Pd3In7 (Im-3m) by measurement -> unit cell a = 9.432 Å
Na3CoO3 (P-1) by measurement -> unit cell 13.78 Å³ per atom
SrCeI4 (C2/c) by measurement -> unit cell 38.24 Å³ per atom
MgCo (Fd-3m) by measurement -> unit cell a = 11.434 Å, 15.57 Å³ per atom
Gd8CrTe13Cl (Cmc21, 153 K) by measurement -> unit cell a = 4.192 Å, b = 26.464 Å, c = 23.73 Å, 28.62 Å³ per atom
Ba0.963Ca0.037Si2 (Pnma, 295 K) by measurement -> unit cell a = 8.874 Å, b = 6.7 Å, c = 11.486 Å
CaMg5P3HCO16 (P-1) by measurement -> unit cell 10.72 Å³ per atom
C9H8N2O (P-1, 293 K) by measurement -> unit cell 9.43 Å³ per atom
YZnSi (P6/mmm) by measurement -> unit cell c = 3.968 Å
Al1.5Ga0.5O3 (C2/m, monoclinic beta-Ga2O3 type) by measurement -> unit cell a = 11.904 Å, b = 2.947 Å, c = 5.678 Å
C8H5F3N2O (P-1, 295 K) by measurement -> unit cell 10.94 Å³ per atom
Ba2Ni(OH)6 (P21/c, 298 K) by measurement -> unit cell b = 6.181 Å
Na2CuF4 (P21/c) by measurement -> unit cell b = 9.37 Å
Cs2U2Mo3O16 (P42/n, 293 K) by measurement -> unit cell a = 10.137 Å, c = 16.283 Å, 18.19 Å³ per atom
C5H12O5 (P1, 293 K) by measurement -> unit cell 7.72 Å³ per atom
V2B3 (Cmcm) by measurement -> unit cell a = 3.06 Å, b = 18.429 Å, c = 2.984 Å, 8.41 Å³ per atom
Na3NpO4 (Fmmm, powder, 295 K) by measurement -> unit cell a = 6.673 Å
NaLi2N (P6/mmm) by measurement -> unit cell a = 3.65 Å, c = 4.6 Å, 13.27 Å³ per atom
CeAuAl3 (I4mm) by measurement -> unit cell a = 4.336 Å
C10H8FNO2S (P-1, 113 K) by measurement -> unit cell 10.51 Å³ per atom
DyTiGe (P4/nmm, powder) by measurement -> unit cell a = 4.028 Å, c = 7.602 Å
Na4ZnP4H16C2N2O16 (P-1) by measurement -> unit cell 9.41 Å³ per atom
C7H3Br2F2IN3 (P-1, 120 K) by measurement -> unit cell 15.10 Å³ per atom
PoO2 (Fm-3m) by measurement -> unit cell a = 5.687 Å, 15.33 Å³ per atom
Ti1.007S2 (P-3m1, 295 K) by measurement -> unit cell a = 3.4 Å, c = 5.701 Å
C7H3DyKO9 (P-1, 293 K) by measurement -> unit cell 11.81 Å³ per atom
Er2SiO5 (P21/c) by measurement -> unit cell 12.28 Å³ per atom
Co0.6Zn0.4Fe2O4 (Fd-3m) by measurement -> unit cell a = 8.402 Å
As2.16Se1.91S0.93 (P21/c) by measurement -> unit cell b = 9.756 Å
CaIr3Si7 (R-3c, rhombohedral ScRh3Si7 type, 100 K) by measurement -> unit cell a = 7.578 Å, c = 20.009 Å
C23H11F5O2S2 (P-1, 293 K) by measurement -> unit cell 11.21 Å³ per atom
KTiAsO5 (Pna21) by measurement -> unit cell a = 13.13 Å, b = 6.581 Å, c = 10.781 Å, 14.56 Å³ per atom